The valence and conduction bands of Ge0.969Ga0.026Mo0.005O2 are separated by around 4.6 eV.

The conduction band of In0.93Ga0.07As lies 0.48 eV above its valence band.

Going from GaTe0.6Se0.4 to thallium gallium sulfide (TlGaS2), the gap rises from 1.78 eV to 2.45 eV.

Take the gap of La3Ga5.5Nb0.5O14 to be around 3.95 eV.

Cu0.645Ga0.615Ge0.38S2 is a semiconductor. Its gap is about 2.28 eV.